As0.41P0.59 is a narrow-gap material with a band gap of approximately 0.19 eV. The band gap in cobalt diphosphide (CoP2) amounts to around 0.34 eV. How wide is the band gap in LaMnPO? It's 1.0 eV. It takes approximately 1.91 eV to lift an electron across the band gap of GaAs0.6P0.4. For Rb2CdP2Se6, Eg = 2.58 eV. What is the band gap of potassium pentadecaphosphide (KP15)? It is around 1.8 eV.